The bandgap of V₃Re₇ is 0 eV, as it is metallic. ReBe₂₂ is a metal (Eg = 0 eV). For NbReSi, the bandgap is zero. Consider ReSi₂, which has a bandgap of around 0.13 eV. Mo₂Re is a metal (Eg = 0 eV). The bandgap of Re is 0 eV, as it is metallic. RbGaGeS₄ has a bandgap of about 3.26 eV. Rb₂MnP₂Se₆ has a bandgap of about 2.41 eV. Consider RbTaGeS₅, which has a bandgap of around 1.92 eV. RbF is an insulator. Its bandgap is about 10.3 eV.